formula & method & unit cell \\
\hline
TaFeSi (Pnma, powder) & experiment & b = 3.71 Å \\
Sr2Al1.07Mn0.93O5 (Imma) & experiment & a = 5.44 Å, b = 15.62 Å, c = 5.61 Å \\
ZrSiO4 (I41/amd) & experiment & a = 6.61 Å, c = 5.99 Å, 10.9 Å³ per atom \\
Ca3Mn1.08Ni0.92O6 (R-3c, 295 K) & experiment & a = 9.12 Å, c = 10.58 Å \\
C31H27NO (P1, 293 K) & experiment & 9.5 Å³ per atom \\
AlC2H6TeBr3 (Pbcm, 100 K) & experiment & a = 6.56 Å, b = 13.4 Å, c = 10.72 Å, 18.1 Å³ per atom \\
Ca0.5Sr0.5WO4 (I41/a, nanostructure) & experiment & a = 5.34 Å, c = 11.66 Å \\
CsUCuSe3 (Cmcm, 153 K) & experiment & a = 4.14 Å, b = 15.79 Å, c = 10.72 Å, 29.2 Å³ per atom \\
Ge2Sb2Te5 (P-3m1) & experiment & a = 4.23 Å, c = 17.28 Å \\
Sr2Pr(FeO3)3 (C2/c, 80 K) & experiment & a = 9.5 Å, c = 13.35 Å \\
Cu2.10Zn1.04Ge0.53Si0.43Se4 (I-4) & experiment & a = 5.59 Å, c = 10.97 Å \\
Ba2SmCu3O6.045 (P4/mmm) & experiment & a = 3.88 Å, c = 11.85 Å \\
Eu3S4 (I-43d) & experiment & a = 8.31 Å, 20.5 Å³ per atom \\
PuPd3 (Pm-3m, polycrystal) & experiment & a = 4.11 Å \\
V2H9C3N3O2F6 (P2221, 93 K) & experiment & a = 3.86 Å, b = 6.66 Å, c = 19.84 Å, 10.2 Å³ per atom \\
Pd0.975Mn1.05Te0.975 (F-43m, 295 K) & experiment & a = 6.27 Å \\
C16H12O2 (P21/c, 296 K) & experiment & a = 8.57 Å, b = 8.25 Å, c = 16.48 Å \\
HfC (Fm-3m) & experiment & a = 4.64 Å \\
CoTe (P63/mmc, powder) & experiment & a = 3.89 Å, c = 5.37 Å \\
Tb4O4Se3 (C2/m, powder, 295 K) & experiment & b = 3.86 Å \\
C6H8O3N3 (P-1, 296 K) & experiment & 8.9 Å³ per atom \\
Na3AlF6 (P21/c) & experiment & 11.7 Å³ per atom \\
BiSBr0.9Cl0.1 (Pnma) & experiment & a = 8.12 Å, b = 4.06 Å, c = 9.85 Å \\
Sc1.132Y0.490Yb0.111Fe0.081Zr0.058Mn0.030Er0.027Lu0.026Dy0.023Mg0.020Ca0.011Tm0.009Hf0.008Si1.950Al0.037O7 (C2/m) & experiment & a = 6.65 Å, c = 4.69 Å \\